Gd₄Sb₃ has no band gap: it is a metal.

Gadolinium(III) sulfide (Gd₂S₃) is characterized by a band gap of about 2.55 eV.

Gadolinium orthoferrite (GdFeO₃) and Gd₄GaSbS₉ have band gaps of 2.21 and 2.41 eV, respectively.